## PdTe (P63/mmc, NiAs-type hexagonal, 300 K)
Measured results
resistivity: 62 μΩ cm

## V3Si (Pm-3n, 295 K)
Measured results
resistivity: 70 μΩ cm

## Pr (P63/mmc, polycrystal, 295 K)
Measured results
resistivity: 70 μΩ cm

## Re (P63/mmc, 293 K)
Measured results
resistivity: 19 μΩ cm

## CuNi3N (Pm-3m, film, 90 nm, 300 K)
Measured results
resistivity: 63 μΩ cm

## NpPd5Al2 (I4/mmm, 295 K)
Measured results
resistivity: 90 μΩ cm

## IrO2 (P42/mnm, rutile, along c, 300 K)
Measured results
resistivity: 49 μΩ cm

## CeRh2As2 (P4/nmm, tetragonal CaBe2Ge2-type, 295 K)
Measured results
resistivity: 85 μΩ cm

## Lu (P63/mmc, along c, 295 K)
Measured results
resistivity: 35 μΩ cm